BaScCuS3 possesses a bandgap of approximately 2.06 eV.

The valence and conduction bands of Gd3Sc2Ga3O12 are separated by approximately 6.4 eV.

For Cu3ScS3, Eg = 1.86 eV.

ScAs is a metal (Eg = 0 eV).

ScNiSb possesses a bandgap of around 0.38 eV.

The bandgap of Sc3CoC4 is 0 eV, as it is metallic.